What is the band gap of BaFe₂(PO₄)₂? It is around 1.5 eV. Na₃In₂P₃ is a semiconductor whose band gap is 1.27 eV. The band gap in LiCdP amounts to about 1.3 eV. Rb₂MnP₂Se₆ possesses a band gap of approximately 2.41 eV. The band gap of EuNi₂P₂ is 0 eV, as it is metallic. P (black) exhibits a band gap of 0.3 eV. It takes around 0.32 eV to lift an electron across the band gap of FeP₄. ThPS is metallic, so its band gap is 0 eV. BaNi₂P₂ has a band gap of 0 eV. It is a metal. Ni₁₂P₅ is metallic, so its band gap is 0 eV.